CaNi₂As₂
Band gap: 0 eV

InAs
Band gap: 0.36 eV

Sn₄As₃
Band gap: 0 eV

OsAs₂
Band gap: 0.9 eV

AgAs₂La
Band gap: 0 eV

KFe₂As₂
Band gap: 0 eV